Tb4GaSbS9 has a forbidden gap of about 2.44 eV. How wide is the forbidden gap in RuS1.95? It's about 1.36 eV. Another example is Na3PS4, with a forbidden gap of approximately 4.05 eV. E_g(Pb0.975Na0.025Se0.5S0.25Te0.25) = 0.28 eV.